K₂Ce(PO₄)₂ has a 2.46 eV band gap.

Going from K₂Ti₆O₁₃ to LiNbO₃, the band gap rises from 3.5 eV to 4.0 eV.

It takes 2.67 eV to lift an electron across the band gap of PbSbO₂Br.

Take the band gap of YbMnO₃ to be 1.35 eV.

CuNb₃O₈ (Eg = 1.3 eV) is a semiconductor.